The band gap is 2.47 eV for Cs3Bi0.4Sb1.6Br9 and 2.13 eV for Cs3Bi2Br4.44I4.56.